The valence and conduction bands of KV₃O₈ are separated by 1.91 eV.

How wide is the band gap in KCu₃S₂? It's around 1.46 eV.

K₂PdC₂ has a band gap of approximately 2.55 eV.

$E_g$(EuIr₄In₂Ge₄) = 0.26 eV.